Reported measurements

As measured, Ir0.35Co0.65O2 (P42/mnm, film) is found to have a unit cell of a = 4.4 Å, c = 3 Å. NbH12N3O4F4 (P21/c, 133 K) was studied experimentally, and its unit cell equals 8.74 Å³ per atom. As measured, Sr2Ag2ZnAs3 (C2/m) is found to have a unit cell of a = 16.759 Å, b = 4.469 Å, c = 12.202 Å. Pt0.33Rh0.67 (Fm-3m) was studied experimentally, and its unit cell equals a = 3.845 Å. RbGaSb4 (Pnma, powder) was studied experimentally, and its unit cell equals a = 10.525 Å, b = 4.21 Å, c = 18.104 Å. Ho4Ti(SeO)4 (C2/m, powder, 295 K) was studied experimentally, and its unit cell equals b = 3.703 Å. As measured, CuC6O2N18H8 (P-1, 296 K) is found to have a unit cell of 9.80 Å³ per atom. NiH12SO10 (P43212) was studied experimentally, and its unit cell equals a = 6.78 Å, c = 18.288 Å, 8.76 Å³ per atom.